| Compound | $E_g$ (eV) |
|---|---|
| CsAgCdS2 | 2.42 |
| Cd0.877Zn0.123Te | 1.58 |
| Eu(CdP)2 | 1.23 |
| ZnCd2Se3 | 1.99 |
| CdLa2O2Se2 | 3.3 |
| cadmium diphosphide (CdP2) | 2.02 |